Cd0.877Zn0.123Te is a semiconductor with a bandgap of around 1.58 eV. It takes approximately 2.69 eV to lift an electron across the bandgap of ZnBi₁₂O₂₀.